The forbidden gap of Lu0.5Ho0.5VO4 is around 3.68 eV. How wide is the forbidden gap in LuPO4? It's 8.27 eV. The forbidden gap of LuCo2 is 0 eV, as it is metallic. Lu0.5Dy0.5VO4 possesses a forbidden gap of around 3.64 eV. LaLuO3 is known to have a forbidden gap of 5.6 eV. $E_g$(Cd(LuS2)2) = 2.5 eV.